Some typical values of the forbidden gap are 2.01 eV for SrNb₂V₂O₁₁, 0 eV for Nb₃Si, 3.8 eV for Ba₅Nb₄O₁₅, 3.22 eV for LaNb₃O₉, 0 eV for Nb₃B₄, 0 eV for triniobium aluminide, 1.12 eV for triniobium octachloride (Nb₃Cl₈), 0 eV for Nb₃B₂, 1.8 eV for K₇NbAs₄ and 1.8 eV for Hg₂Nb₂O₇.